Reported measurements

## C10H8N2S (P-1, 120 K)
Experimental results
unit cell: 10.49 Å³ per atom

## C10H7O (P-1, 150 K)
Experimental results
unit cell: 9.61 Å³ per atom

## SmO (Fm-3m)
Experimental results
unit cell: a = 4.988 Å, 15.52 Å³ per atom

## BaNaGaS3 (Pnma, 296 K)
Experimental results
unit cell: a = 19.63 Å, b = 8.851 Å, c = 6.869 Å, 24.86 Å³ per atom

## Y2O3 (Ia-3, bixbyite)
Experimental results
unit cell: a = 10.604 Å

## C4H4Al2Br6N2 (P21/c, 123 K)
Experimental results
unit cell: a = 6.969 Å, b = 15.893 Å, c = 7.506 Å

## YbPrSe3 (Cmcm)
Experimental results
unit cell: a = 4.015 Å, b = 13.053 Å, c = 9.868 Å, 25.86 Å³ per atom

## GdAl7Au3 (R-3c)
Experimental results
unit cell: a = 8.038 Å, c = 20.947 Å, 17.76 Å³ per atom

## TaNbVTiAl (Im-3m, BCC solid solution)
Experimental results
unit cell: a = 3.21 Å

## C3H8O5N2Cl (P21/c, 293 K)
Experimental results
unit cell: 9.38 Å³ per atom

## Cr2NiS4 (C2/m, powder, 1.8 K)
Experimental results
unit cell: c = 5.862 Å

## C8H12O3 (P-1, 200 K)
Experimental results
unit cell: 8.85 Å³ per atom